compound	unit cell (experimental)
SrCo2As2 (I4/mmm, powder, ThCr2Si2-type tetragonal, 300 K)	a = 3.947 Å
C8H20Cl4Se2Sn (P21/c, 120 K)	a = 7.124 Å, b = 11.536 Å, c = 10.243 Å
LaMgGa (P-62m)	a = 7.602 Å, c = 4.596 Å
DyMn6Ge6 (P6/mmm)	a = 5.208 Å, c = 8.152 Å, 14.73 Å³ per atom
TbTaO4 (P2/c, powder, 300 K)	c = 5.336 Å
ZnH8C6O8 (Pnma, 293 K)	a = 7.368 Å, b = 8.135 Å, c = 15.107 Å, 9.84 Å³ per atom
CrHO2 (Pmn21)	a = 2.995 Å, b = 4.298 Å, c = 4.862 Å, 7.82 Å³ per atom
Ba2NbFeO6 (Pm-3m)	a = 4.061 Å
Al0.5CoCu0.5FeNi2 (Fm-3m, fcc solid solution (A1))	a = 3.587 Å
C7H7N5O2S (P-1, 296 K)	a = 7.04 Å, b = 7.171 Å, c = 10.367 Å
Ba6Mn5O16 (Cmce)	a = 5.707 Å, b = 13.186 Å, c = 19.927 Å, 13.88 Å³ per atom
HfAl0.96Cu1.04 (P63/mmc, 298 K)	a = 5.157 Å, c = 8.321 Å
C15H6O2 (P-1, 100 K)	9.64 Å³ per atom
Na6W6Se2O25 (C2, 298 K)	13.12 Å³ per atom
K2SrVB5O12 (P21, 296 K)	12.98 Å³ per atom
Zn0.7618Fe0.2382S (P63mc)	a = 3.83 Å, c = 6.288 Å
C7H2O3 (P21/c, 296 K)	10.51 Å³ per atom
HoRh4B4 (I41/acd)	a = 7.452 Å, c = 14.862 Å
C3H5O3N9 (P21/c, 153 K)	10.45 Å³ per atom
Lu2O2Se (P-3m1, 100 K)	a = 3.741 Å
SbCl3F6 (Cmce, 130 K)	a = 10.553 Å, b = 11.361 Å, c = 12.081 Å, 18.11 Å³ per atom
CsW3Br3Cl4 (P31c)	a = 10.07 Å, c = 14.75 Å, 29.44 Å³ per atom
ErH10C5N3O8 (P212121, 290 K)	a = 6.646 Å, b = 8.09 Å, c = 20.155 Å, 10.03 Å³ per atom
BaUO4 (Pbcm)	a = 5.76 Å, b = 8.14 Å, c = 8.23 Å